Reported measurements

- PbS (Fm-3m, polycrystal): Initial slope dTm/dP of the melting temperature of rock-salt PbS with pressure, at zero pressure (positive: the melting point rises under compression), from a quadratic fit to melting points measured at about 6 to 25 kbar and the literature 1 atm value of 1115 °C: value (experimental) 14.4 degC/kbar
- Te (P3121): Slope dT/dP of the phase boundary between trigonal Te I and metallic Te II; negative means the transition pressure falls as temperature rises: value (experimental) -30 degC/kbar